{"formula": "Fe3C (Pnma)", "source": "experimental", "shear modulus [GPa]": 74}
{"formula": "BeAl2O4 (Pnma)", "source": "experimental", "shear modulus [GPa]": 160}
{"formula": "Al(FeB)2 (Cmmm, 298 K)", "source": "experimental", "shear modulus [GPa]": 107.7}
{"formula": "Mn0.98Mg0.01Ca0.01CO3 (R-3c)", "source": "experimental", "shear modulus [GPa]": 49.8}
{"formula": "SrRuO3 (Pnma)", "source": "experimental", "shear modulus [GPa]": 60.1}
{"formula": "LiYF4 (I41/a)", "source": "experimental", "shear modulus [GPa]": 35}
{"formula": "Au (Fm-3m)", "source": "experimental", "shear modulus [GPa]": 27}
{"formula": "NbN (P63/mmc, ceramic, hexagonal epsilon-NbN, 300 K)", "source": "experimental", "shear modulus [GPa]": 200.5}